Laboratory data

## Co2FeGa (Fm-3m)
Experimental results
net moment: 5 μB per formula unit

## HgCr2Se4 (Fd-3m, give or take 0.1, at 2 K, by magnetometry, on a single crystal)
Experimental results
net moment: 6 μB per formula unit

## Co2MnSi (Fm-3m, at 5 K, by SQUID magnetometry, on a polycrystal)
Experimental results
net moment: 5 μB per formula unit